What is the band gap of Pd1.5Te2? It has none, as it is a metal. LuPd3 is a metal (E_g = 0 eV).